Measured properties

B0.08Ga0.92As (F-43m, film, photothermal deflection spectroscopy) | measured | band gap 1.4 eV
LiIO3 (P63, room-temperature experimental gap) | measured | band gap 4.4 eV